In the laboratory, BaNaP3O9 (P212121) shows a unit cell of a = 5.79 Å, b = 11.05 Å, c = 12.28 Å, 14.0 Å³ per atom.